The gap is 0 eV for BeAu, 8.5 eV for Be₂SiO₄, 0 eV for OsBe₂, 0 eV for Ti₃Bi, 0.17 eV for Bi(SbTe₂)₃, 3.2 eV for BiOIO₃, 0.24 eV for Mg3Sb1.2Bi0.8, 2.88 eV for Cs3Sb0.48Bi1.52Cl9, 3.2 eV for Cs₄Cd(BiCl₆)₂ and 2.6 eV for GdV₂BiO₈.